The band gap of ZrS2 is 1.68 eV. The conduction band of MoWS4 lies approximately 1.4 eV above its valence band. Rb3Cu8S6 is a metal (Eg = 0 eV). Zr0.8Ti0.2S3 is a semiconductor. Its band gap is 1.65 eV. Another example is Tl4GeS4, with a band gap of 2.1 eV. The valence and conduction bands of Ag5SbS4 are separated by approximately 1.6 eV.